For C24H66N6O3Bi3I17, the band gap is 1.59 eV.

Consider Ba8Al2IrO14, which has a band gap of about 0.7 eV.

YbNbO4 possesses a band gap of approximately 4.9 eV.

KVO3 exhibits a band gap of around 3.1 eV.

How wide is the band gap in Pr3WO6Cl3? It's approximately 3.34 eV.

LiNb0.55Ta0.45O3 has a band gap of 3.97 eV.